Lutetium dodecaboride (LuB12) has a band gap of 0 eV. It is a metal. The band gap of boric oxide is around 9.0 eV. B6Th has a band gap of 0 eV. It is a metal. The accepted value for the band gap of RbBe2BO3F2 is approximately 8.18 eV. Another example is Cd12Ge17B8O58, with a band gap of about 4.27 eV. YB2Ru3 is a metal, with no band gap.